C₄H₈N₂O₃ is a wide-gap material with a bandgap of around 4.95 eV.

CuSCN is a wide-gap material. Its bandgap is 3.5 eV.